Bandgap
- NaSc(SeO3)2: 5.5 eV
- Ag0.5Ga0.5Ge0.5Se2: 1.86 eV
- stannic selenide (SnSe2): 1.0 eV
- ZnCr2Se4: 1.28 eV
- Nb2PdSe5: 0 eV
- arsenic triselenide (As2Se3): 2.1 eV
- Ga0.6In1.4Se3: 2.09 eV
- NaHfCuSe3: 1.3 eV
- PbSe0.5Te0.5: 0.3 eV
- TlDyP2Se6: 2.03 eV